The conduction band of Rb7NbAs4 lies 1.8 eV above its valence band.

NbTe4 has a gap of 0 eV. It is a metal.

Take the gap of SrNb2O6 to be around 4.18 eV.

Nb2O5 is characterized by a gap of approximately 3.4 eV.

Ag2Nb4O11 is a wide-gap material. Its gap is about 3.1 eV.

Nb2PdSe5 is a metal, with no gap.